formula, source, value [cm-1/GPa]
"Co(HO)2 (P-3m1, powder): Pressure slope of the Raman frequency of the low-energy Eg lattice mode of beta-Co(OH)2, from a linear fit to spectra measured up to about 10 GPa (compression in a diamond anvil cell with no pressure medium, not biaxial strain); positive means the mode stiffens under compression; stated uncertainty 2.44 cm-1/GPa", experimental, 4.47
"AlN (P63mc, wurtzite, 300 K): E1(TO) linear coefficient, run 1 (He medium)", experimental, 4.5